Band gap
- ZnSnP2 (chalcopyrite): 1.66 eV
- Sr2ZnGe2OS6: 3.3 eV
- Cu2.06Zn1.02Ge0.57Si0.41Se4: 1.54 eV
- Sr2ZnMoO6: 2.7 eV